Values from experiment

| formula | value [tetrahedral-site occupancy per Ga atom in the formula unit], measured |
|---|---|
| Al2CoO4 (Fd-3m, powder): Fraction of the tetrahedral (Co) sites that Ga occupies, per unit x, in CoAl2-xGaxO4 with x up to 0.8: the occupancy rises as 0.56x, so 56% of the Ga sits on the tetrahedral Co site and the rest on the octahedral Al site. The Ga was added in place of Al, not of Co, so the displaced Co stays in the crystal on octahedral sites | 0.56 |